Some typical values of the band gap are 2.0 eV for BC₂N, 2.09 eV for tetraboron carbide (B₄C), 4.95 eV for C₄H₈N₂O₃ and 0 eV for LiC₁₂.